| Crystal | $E_g$ (eV) |
|---|---|
| Ca3Al2Ge3O12 | 6.0 |
| CuAlBr3Cl | 4.39 |